| Material | Eg (eV) |
|---|---|
| MnSb2Se4 | 0.31 |
| yttrium platinum antimonide (YPtSb) | 0.16 |